For gallium(III) phosphate, E_g = 7.1 eV.

Manganese thiophosphate exhibits a bandgap of around 3.0 eV.

KAg₂PS₄ has a bandgap of 2.92 eV.

The bandgap of palladium diphosphide (PdP₂) (0.65 eV) is narrower than that of Cs₅P₅Se₁₂ (2.17 eV).

It takes around 2.4 eV to lift an electron across the bandgap of Pb₃P₂S₈.